Rb2InP2S7 is known to have a band gap of approximately 3.23 eV.

Cu3Cd2In3S8's band gap is 1.43 eV.